Some typical values of the band gap are 0.58 eV for Ga0.877In0.123As0.112Sb0.888 and 1.46 eV for CuGa0.75In0.25Se2.